Tb₄Ti(SeO)₄ (E_g = 0.33 eV) is a narrow-gap material. Ti0.75Zr0.25 is a metal (E_g = 0 eV).